Some typical values of the band-gap energy are 3.1 eV for Li2SrSnS4 and 3.12 eV for Ba2SrSc2Cu2S2O5.